Measured properties

formula	unit cell (lab-measured)
Ir0.5Rh0.5 (Fm-3m)	a = 3.817 Å
CsZnRhF6 (Fd-3m)	a = 10.41 Å